What is the band gap of TlInS₂? It is 2.2 eV.

CuInSnSe₄ has a 0.71 eV band gap.

How wide is the band gap in In0.99Ga0.01As? It's 0.41 eV.

YbInCu₄ has a band gap of 0 eV. It is a metal.

La₃In is a metallic conductor, and has no band gap.

For CuInTe₂, the band gap is around 0.95 eV.